Dy4O4Se3 is known to have a band gap of about 1.32 eV.

Ba2CdTeO6 possesses a band gap of 3.3 eV.

E_g(potassium tetratitanate (K2Ti4O9)) = 3.54 eV.

Ag5Pb2O6 is metallic, so its band gap is 0 eV.

It takes about 8.9 eV to lift an electron across the band gap of beryllium aluminium silicate.

GaFeO3 is a semiconductor whose band gap is 2.7 eV.

Consider lithium metavanadate (LiVO3), which has a band gap of 3.1 eV.

The band gap is 3.9 eV in zinc iodate, against 3.64 eV in CsNdNb2O7.

The accepted value for the band gap of Bi2TeO5 is 3.21 eV.